compound	unit cell (experimental)
YbAlO3 (Pnma, 295 K)	a = 5.33 Å, b = 7.31 Å, c = 5.13 Å
PbBi4Te7 (P-3m1, powder)	a = 4.42 Å